| Compound | Forbidden gap (eV) |
|---|---|
| Sr₃Ge₂O₄Se₃ | 2.96 |
| SnSe0.67S0.3I0.03 | 0.97 |
| MgSe | 4.05 |
| CsCe₂CuSe₄ | 1.55 |
| TlInSe₂ | 1.21 |
| Li₂In₂GeSe₆ | 2.3 |